What is the band gap of LaORuP? It has none, as it is a metal. The band gap is 3.24 eV in Cs2InP2S7, against 0.4 eV in OsP4. Another example is CdGeP2, with a band gap of 1.8 eV. What is the band gap of BaOs4P12? It has none, as it is a metal. CeFe4P12 is a narrow-gap material. Its band gap is 0.13 eV.